composition, source, unit cell
"C11H5O2 (P-1, 293 K)", experimental, 10.54 Å³ per atom
"Fe3Sn (P63/mmc, powder)", experimental, "a = 5.462 Å, c = 4.354 Å"
EuIO (P4/nmm), experimental, "a = 3.993 Å, c = 9.186 Å, 24.41 Å³ per atom"
"V1.6Cr0.4S3 (C2/m, 295 K)", experimental, b = 3.298 Å
PrPdSn (Pnma), experimental, "a = 7.475 Å, b = 4.68 Å, c = 7.979 Å"
Sc2MnB2Rh5 (P4/mbm), experimental, "a = 9.371 Å, c = 3.059 Å, 13.43 Å³ per atom"
"Ho2MnCoO6 (P21/c, powder, 295 K)", experimental, b = 5.568 Å
"NO2SbF6 (Cmmm, 150 K)", experimental, "a = 6.812 Å, b = 7.352 Å, c = 5.566 Å"